Cu2ZnSn0.8Si0.2Se4 (Eg = 1.3 eV) is a semiconductor. CuGe₂P₃ is a semiconductor whose bandgap is 0.9 eV. Cu₂S (chalcocite) has a wider bandgap (1.2 eV) than CuSbPbS1.5Se1.5 (1.06 eV). For CsCu₅S₃, the bandgap is approximately 1.41 eV. The bandgap of Nb0.78Ta0.22CuO3 is around 1.97 eV. Copper cobalt sulfide (CuCo₂S₄) is metallic, so its bandgap is 0 eV. What is the bandgap of Cu₂MnAl? It has none, as it is a metal. Cu₂Sn₃S₇ exhibits a bandgap of 0.93 eV. Eg(CuAuSe₄) = 0.52 eV.